B₄C (E_g = 2.09 eV) is a semiconductor.

For KZn₂BO₃Br₂, the band gap is 5.93 eV.

With a band gap of about 3.61 eV, CuBS₂ is a wide-gap material.

YB₄ is metallic, so its band gap is 0 eV.

BAs has a 1.82 eV band gap.

LiAlB₁₄'s band gap is about 1.82 eV.